BaTa2O6 is a wide-gap material with a bandgap of approximately 4.1 eV.

BaSn3 has no bandgap: it is a metal.